Pu
Bandgap: 0 eV

PuS
Bandgap: 0.24 eV

Pu2TeO2
Bandgap: 0.65 eV

PuRh2
Bandgap: 0 eV